Band gap
- antimony arsenide (SbAs): 0 eV
- ScNiSb: 0.38 eV
- potassium vanadium antimonide: 0 eV
- antimony trifluoride (SbF₃): 4.3 eV
- Sr₂Sb₂Se₃O₂: 1.72 eV
- Sr₃AlSb₃: 0.7 eV